| Material | Eg (eV) |
|---|---|
| BaGa2SiSe6 | 2.88 |
| Cu1.92Zn0.98Ge0.18Si0.85Se4 | 1.95 |
| CdSe | 1.74 |
| Li2In2GeSe6 | 2.3 |
| Ga2Se0.3Te2.7 | 1.15 |
| Cu2CeSe3 | 0.22 |